- Ag3AsS3 (C2/c): unit cell (measured) 21.53 Å³ per atom
- LiMnAs (P4/nmm): unit cell (measured) a = 4.263 Å, c = 6.179 Å, 18.72 Å³ per atom
- Na2Ge2S5 (Cmcm): unit cell (measured) a = 12.847 Å, b = 12.901 Å, c = 10.476 Å, 24.11 Å³ per atom
- CuH6SO7 (Cc): unit cell (measured) 8.85 Å³ per atom